Energy gap
- calcium disilicide: 0 eV
- potassium hexafluorosilicate: 9.6 eV
- FeSi4P4: 1.18 eV
- Li2In2SiS6: 3.61 eV
- Mg2Ge0.6Si0.4: 0.75 eV
- copper zinc silicon selenide (Cu2ZnSiSe4): 2.2 eV